By experiment, one obtains for C18H12CoN2S2 (P21/c, 165 K) a unit cell of 10.03 Å³ per atom.
Measurements on Mg2ZnNiO4 (Fm-3m) yield a unit cell of a = 4.22 Å.
Measurements on Sc2VIr5B2 (P4/mbm) yield a unit cell of a = 9.29 Å, c = 3.116 Å.
Measurements on Co0.75Ni0.25Cr2O4 (Fd-3m, cubic spinel, 300 K) yield a unit cell of a = 8.331 Å.
Measurements on TiFe2 (P63/mmc) yield a unit cell of a = 4.785 Å, c = 7.799 Å, 12.89 Å³ per atom.
By experiment, one obtains for Y0.65Sc0.3Ni2 (F-43m, C15 superstructure (cubic Laves)) a unit cell of a = 14.15 Å.
Measurements on C7S2F4 (P21/c, 293 K) yield a unit cell of 14.04 Å³ per atom.
Measurements on NaYbSe2 (R-3m, powder, phase I, rhombohedral, hexagonal axes) yield a unit cell of a = 4.054 Å, c = 20.746 Å.
By experiment, one obtains for NiSbS (P213) a unit cell of a = 5.908 Å, 17.18 Å³ per atom.
Measurements on Ru0.7Pt0.3 (P63/mmc, nanostructure) yield a unit cell of a = 2.724 Å, c = 4.362 Å.
By experiment, one obtains for Ca2Nb2O7 (Fd-3m) a unit cell of a = 10.34 Å, 12.56 Å³ per atom.
By experiment, one obtains for SiO2 (P41212) a unit cell of a = 4.978 Å, c = 6.948 Å.
By experiment, one obtains for TaCu3Se4 (P-43m, 298 K) a unit cell of a = 5.661 Å.
Measurements on SrHF (Pnma, powder, PbCl2-type (cotunnite), partial H/F order, Pnma setting, 300 K) yield a unit cell of a = 6.365 Å, b = 3.839 Å, c = 7.381 Å.
By experiment, one obtains for ZnCu3BrO6F (P63/mmc, 298 K) a unit cell of a = 6.676 Å, c = 9.322 Å, 14.99 Å³ per atom.
By experiment, one obtains for Ba2ZnMoO6 (Fm-3m) a unit cell of a = 8.103 Å.